Nb₃Pt has a band gap of 0 eV. It is a metal. SmPt₂Si₂ has a band gap of 0 eV. It is a metal. The band gap of NiPtSi is 0 eV, as it is metallic. PrSF is characterized by a band gap of 2.6 eV. PrFeO₃ is a semiconductor with a band gap of 1.99 eV. Pr₂Rh₃Ge₅ is metallic, so its band gap is 0 eV. For PrNi₅, the band gap is zero. PrAg₂In is metallic, so its band gap is 0 eV. How wide is the band gap in PrLuSe₃? It's approximately 1.56 eV. Another example is PrO₂, with a band gap of 2.0 eV.